Another example is zinc iodate, with a bandgap of around 3.9 eV.

Cd0.9766Zn0.0234Te is characterized by a bandgap of around 1.51 eV.

Zn0.83Cd0.17Se is characterized by a bandgap of about 2.49 eV.

Cu2ZnSn0.3Ge0.7S4 is a semiconductor whose bandgap is 1.98 eV.